Laboratory data

BPO4 (I-4, at 400 nm, in the basal plane) | lab-measured | refractive index 1.6
Mg(OH)2 (P-3m1, at 514.5 nm, brucite (CdI2-type, trigonal), along c) | lab-measured | refractive index 1.6
ZnSb (Pbca, along b) | lab-measured | refractive index 4.2
InAs (F-43m, at 10000 nm) | lab-measured | refractive index 3.4